Values from experiment

Cu1.98Co0.02O (Pn-3m, film) by measurement -> optical gap 2.03 eV
MgSiN2 (Pna21, fitted as an indirect gap, at an unstated temperature, from a Tauc plot of transmittance, on a film) by measurement -> optical gap 5.77 eV
Ba0.97La0.03SnO3 (Pm-3m, doped, perovskite, spectroscopic ellipsometry) by measurement -> optical gap 3.87 eV
CrCl3 (R-3, low-temperature absorbance) by measurement -> optical gap 1.76 eV
NiPS3 (C2/m, nanostructure, 5 layers, absorbance onset) by measurement -> optical gap 1.5 eV
MgNb2O6 (Pbcn, optical absorption edge, 15 K) by measurement -> optical gap 4.2 eV
LiInO2 (I41/amd, from a Tauc plot, at an unstated temperature, by diffuse reflectance, on a powder) by measurement -> optical gap 4.0 eV
InHO2 (Pmn21, at an unstated temperature, by diffuse reflectance, on a powder) by measurement -> optical gap 3.7 eV
Cu3PSe4 (Pmn21, at room temperature, by diffuse reflectance, on a powder) by measurement -> optical gap 1.4 eV
Cu3SbSe3 (Pnma, roughly, from a Tauc plot for an indirect gap, at room temperature, by optical absorption, on a powder) by measurement -> optical gap 0.95 eV
AgNbO3 (Pbcm, roughly, at an unstated temperature, by optical absorption, on a polycrystal) by measurement -> optical gap 2.8 eV
NaSnP (P63mc, from a Tauc plot for an indirect gap, at an unstated temperature, by diffuse reflectance) by measurement -> optical gap 0.95 eV
LaOBiS2 (P4/nmm, from a Tauc plot that assumes a direct transition, at an unstated temperature, by diffuse reflectance, on a powder) by measurement -> optical gap 1.0 eV
CeBr3 (P63/m, film, lowest absorption peak) by measurement -> optical gap 3.6 eV
Cs2NaBiCl6 (Fm-3m, film, optical absorption onset) by measurement -> optical gap 3.4 eV
Cs3Bi2Br9 (P-3m1, powder, trigonal layered perovskite derivative, UV-vis diffuse reflectance) by measurement -> optical gap 2.5 eV